Some typical values of the gap are 1.1 eV for trisodium antimonide, 0 eV for Nb5Sb4, 0.16 eV for FeNiSb6, 0 eV for UPdSb, 2.85 eV for Cs3Sb1.7Bi0.3Cl9, 2.3 eV for antimony triiodide, 0.98 eV for IrSb2, 0.3 eV for antimony telluride (Sb2Te3), 1.64 eV for cesium silver antimony bromide and 2.41 eV for Gd4GaSbS9.